Table 2. Energy gap of some solids
Material	$E_g$ (eV)
CdSe0.4Te0.6	1.4
Pb0.1Cd0.9I2	2.96
CsCdTmTe₃	2.01
Zn0.92Cd0.08Se	2.61
Cd₃Se₃O₁₀	4.39
Li₂CdSnS₄	3.26
CdAlInS₄	3.2
CdHgC₄(SN)₄	3.27
CdGa₂S₄	3.44
Cd₅Te₄Se	1.43